Erbium orthochromite is a wide-gap material. Its bandgap is around 3.28 eV.

The bandgap in ErPdSb amounts to approximately 0.28 eV.

Er2Ti2S2O5 has a bandgap of approximately 1.94 eV.

Er3GaS6 is a wide-gap material with a bandgap of around 3.08 eV.

The conduction band of TlErP2Se6 lies about 2.13 eV above its valence band.

Consider CdEr2S4, which has a bandgap of 1.8 eV.